Measured properties

HfTa (Im-3m, McMillan) | measured | electron–phonon coupling constant 0.9
SrIr2 (Fd-3m, polycrystal, McMillan) | measured | electron–phonon coupling constant 0.77
V (Im-3m, tunnelling) | measured | electron–phonon coupling constant 0.82
Nb0.6Mo0.4 (Im-3m, McMillan) | measured | electron–phonon coupling constant 0.4
RbBi2 (Fd-3m, McMillan) | measured | electron–phonon coupling constant 0.82
SrRh2 (Fd-3m, McMillan) | measured | electron–phonon coupling constant 0.71
Sn0.6In0.4Te (Fm-3m, rock salt, McMillan) | measured | electron–phonon coupling constant 0.67
La7Ir3 (P63mc, polycrystal, McMillan) | measured | electron–phonon coupling constant 0.61
Ti3Sb (Pm-3n, polycrystal, McMillan) | measured | electron–phonon coupling constant 0.74
Re2Zr (P63/mmc, ceramic, hexagonal MgZn2-type C14 Laves phase, McMillan) | measured | electron–phonon coupling constant 0.7
ZrPd2In (Fm-3m, polycrystal, McMillan) | measured | electron–phonon coupling constant 0.55
LaRhSi3 (I4mm, ceramic, BaNiSn3-type tetragonal, McMillan) | measured | electron–phonon coupling constant 0.5